Some typical values of the gap are 1.64 eV for Pb2As2S5, 2.96 eV for Pb0.1Cd0.9I2, 0.24 eV for Pb0.97Sn0.03Se, 1.05 eV for PbSnS3, 2.08 eV for CsPbPSe4, 3.0 eV for Pb2Ti4O9F2, 2.39 eV for TlPb2Br0.5I4.5, 1.65 eV for Sr1.31Pb0.69GeSe4, 1.08 eV for PbIn6Te10 and 0.19 eV for Tl4PbTe3.